What is the band gap of CsIn0.33W1.67O6? It is approximately 3.5 eV. The band gap in Cs2SnS14 amounts to approximately 2.44 eV.